- CsBr (Pm-3m): melting point (lab-measured) 908 K
- Na2GeO3 (Cmc21): melting point (lab-measured) 1360 K
- Li8SnO6 (R-3): melting point (lab-measured) 1510 K
- Nd (Im-3m): melting point (lab-measured) 1290 K
- CsOH (Fm-3m): melting point (lab-measured) 616 K
- Fe2As (P4/nmm): melting point (lab-measured) 1190 K
- C5H12O4 (Fm-3m): melting point (lab-measured) 531 K
- LaI3 (Cmcm): melting point (lab-measured) 1050 K
- LiPb (Pm-3m): melting point (lab-measured) 755 K
- Se (P3121): melting point (lab-measured) 494 K
- K2TeBr6 (Fm-3m): melting point (lab-measured) 921 K
- Mo5Si3 (I4/mcm): melting point (lab-measured) 2450 K
- LaNbO4 (I41/a): melting point (lab-measured) 1920 K
- CuReO4 (I41cd): melting point (lab-measured) 703 K
- KN3 (I4/mcm): melting point (lab-measured) 618 K
- Tl2Sn(AsSe3)2 (P-3, powder): melting point (lab-measured) 623 K
- NaNO3 (R-3m, powder): melting point (lab-measured) 579 K
- GdCrO3 (Pnma): melting point (lab-measured) 2670 K
- CsReO4 (I41/amd): melting point (lab-measured) 893 K
- TiZn2O4 (Fd-3m): melting point (lab-measured) 1820 K
- InAs (F-43m): melting point (lab-measured) 1220 K
- BiI3 (R-3): melting point (lab-measured) 682 K
- CaSiO3 (C2/c): melting point (lab-measured) 1810 K
- BaGa2GeSe6 (R3): melting point (lab-measured) 1150 K
- CuI (Fm-3m, powder): melting point (lab-measured) 868 K
- LiTl (Pm-3m): melting point (lab-measured) 781 K
- C14H10O4S4 (P21/c): melting point (lab-measured) 450 K
- LiTaO3 (R-3c): melting point (lab-measured) 1920 K
- K3NdCl6 (Fm-3m): melting point (lab-measured) 973 K
- BrF5 (Pnma): melting point (lab-measured) 212 K
- Sb2O3 (Pccn): melting point (lab-measured) 929 K
- Os (P63/mmc): melting point (lab-measured) 3330 K